Some typical values of the band gap are 1.5 eV for Ti(SnO2)2, 0 eV for PRuTi, 3.6 eV for KTiNbO5, 0.2 eV for barium titanium selenide, 3.0 eV for TiO2 (rutile) and 0 eV for Ti4MnBi2.